What is the bandgap of Ce4Sb3? It has none, as it is a metal.

E_g(SbI3(S8)3) = 2.52 eV.

SbSn is a metallic conductor, and has no bandgap.

Sr2Sb2O7 has a bandgap of around 4.0 eV.

NdOs4Sb12 has no bandgap: it is a metal.

The conduction band of Ca5Ga2Sb6 lies 0.43 eV above its valence band.

Ca2Sb2O2S3 has a wider bandgap (2.36 eV) than NaSbSe2 (1.3 eV).

The bandgap of USbTe is 0 eV, as it is metallic.

AgSb0.3Bi2.7S5 has a 0.6 eV bandgap.